Ti0.9375V0.0625O2 is a semiconductor whose band gap is 2.91 eV.

Sr0.97La0.03TiO3 is a wide-gap material. Its band gap is 3.12 eV.

It takes about 2.23 eV to lift an electron across the band gap of LiCu3TiS4.

TiRh is a metal (E_g = 0 eV).